The band gap of ScS is 0 eV, as it is metallic.

SrTb₂S₄ is known to have a band gap of 2.88 eV.